Ag2BaSiS4
Band-gap energy: 2.2 eV

silver(I) molybdate
Band-gap energy: 3.38 eV

Ag8SiSe6
Band-gap energy: 0.97 eV

RbAgSe4
Band-gap energy: 1.58 eV

Ag2BiO3
Band-gap energy: 1.25 eV

Ag3AuSe2
Band-gap energy: 0.9 eV

silver gallium selenide (AgGaSe2)
Band-gap energy: 1.8 eV

Ag3Sn
Band-gap energy: 0 eV

AgHgPS4
Band-gap energy: 2.63 eV

Ag3AuTe2
Band-gap energy: 0.58 eV